{"formula": "TaNO (C2/m, roughly, at an unstated temperature)", "source": "measured", "optical gap [eV]": 2.1}
{"formula": "Cs3Bi2Br9 (P-3m1, powder, absorption edge)", "source": "measured", "optical gap [eV]": 2.6}